The valence and conduction bands of Mg2PN3 are separated by around 5.0 eV. Sr2Mg(BO3)2 is characterized by a bandgap of about 7.21 eV. NbMg2 is a metal, with no bandgap. Consider MgSn(OH)6, which has a bandgap of around 4.09 eV.